NbNi2Ga is metallic, so its bandgap is 0 eV.

LaGa2 is metallic, so its bandgap is 0 eV.

$E_g$(Ga2Se3 (sphalerite)) = 1.98 eV.

Cu0.635Ga0.62Ge0.375S2 is a semiconductor. Its bandgap is around 2.29 eV.